Table 7. Band gap of some solids
Material	E_g (eV)
CrAs	0
CrSi	0
Cr₃Os	0
Sr₂CrNbO₆	2.36
ZnCr₂Se₄	1.28
NiCr₂O₄	1.8